Measured properties

- Ru (P63/mmc, film): Increase of the hcp (002) plane spacing (c/2) of Ru per at.% of Ru replaced by Pt (positive = expansion with Pt; printed as a decrease per at.% Ru); linear slope over the hcp Ru-Pt films, from pure Ru to about 40 at.% Pt or more: value (experimental) 1.5 1e-3 A per at.%